With a band gap of approximately 2.85 eV, Na4MgSi2Se6 is a semiconductor. Magnesium germanium diphosphide (MgGeP2) exhibits a band gap of 2.0 eV. MgPtSi has a band gap of 0 eV. It is a metal. For HgMg2, the band gap is zero. The band gap of Ca0.999Eu0.001MgSi2O6 is about 7.9 eV. Trimagnesium diantimonide (Mg3Sb2) is a semiconductor with a band gap of 0.82 eV. The band gap of elemental magnesium (Mg) is 0 eV, as it is metallic. Ba2Mg(BO2)6 possesses a band gap of 6.97 eV. For Mg(SbO3)2, the band gap is 4.05 eV. MgZn has a band gap of 0 eV. It is a metal.